The band gap of KBiS2 (alloy) (1.23 eV) is narrower than that of La2S3 (2.8 eV).

The conduction band of Li4GeS4 lies approximately 4.13 eV above its valence band.

How wide is the band gap in CrPS4 (C2)? It's about 2.0 eV.

MoWS4's band gap is 1.4 eV.

The band gap of CuGaSSe is 2.08 eV.